The accepted value for the band gap of TlErP2Se6 is 2.13 eV. It takes 2.19 eV to lift an electron across the band gap of Tl2In2SeS3. Tl2TeI6 and Tl4SiSe4 have band gaps of 1.47 and 1.7 eV, respectively. The band gap in TlInTe2 amounts to approximately 0.86 eV. With a band gap of about 2.6 eV, Tl2SiS3 is a semiconductor.